Experimental results

Cu2HgI4 (I-42m, powder, 298 K) | experimental | unit cell a = 6.067 Å, c = 12.227 Å
BiSCl0.925I0.075 (Pnma) | experimental | unit cell a = 7.879 Å, b = 4.008 Å, c = 9.925 Å